What is the bandgap of LaFe₄As₁₂? It has none, as it is a metal.

Er(FeGe)₂ has a bandgap of 0 eV. It is a metal.

CuFe₂Ge₂ has no bandgap: it is a metal.

E_g(KFeS₂) = 0.35 eV.